Nickel antimonide sulfide has an energy gap of 0 eV. It is a metal.

For Tl2Sn(AsS3)2, Eg = 1.68 eV.